BaSrZnWO6
Band gap: 3.5 eV

Ti0.99Cu0.01O2
Band gap: 3.08 eV